Values from experiment

compound, source, unit cell
KSi2BO6 (P212121), measured, "a = 4.704 Å, b = 9.963 Å, c = 10.435 Å, 12.23 Å³ per atom"
"LiSb3O8 (P21/c, powder)", measured, a = 5.602 Å
"Sr6Ti5O16 (I4/mmm, film, 50 nm)", measured, c = 43.81 Å
Mo15Se19 (R-3c), measured, "a = 9.499 Å, c = 58.822 Å, 22.53 Å³ per atom"
"Fe3C (Pnma, 160 K)", measured, "a = 5.084 Å, b = 6.745 Å, c = 4.514 Å, 9.68 Å³ per atom"
"VCoC2N3F5 (Imma, 296 K)", measured, "a = 7.463 Å, b = 9.074 Å, c = 9.441 Å, 13.32 Å³ per atom"
"AgCrO2 (R-3m, powder, 295 K)", measured, "a = 2.983 Å, c = 18.499 Å"
Ti0.9956Bi0.0044O2 (I41/amd), measured, "a = 3.787 Å, c = 9.504 Å"